For CoU₆, the band gap is zero.

CoTeO₄ possesses a band gap of around 2.42 eV.

Co₂Sc is metallic, so its band gap is 0 eV.

Cobalt (Co) is a metal (E_g = 0 eV).

CoGeY is a metallic conductor, and has no band gap.

How wide is the band gap in cobalt triphosphide? It's 0.43 eV.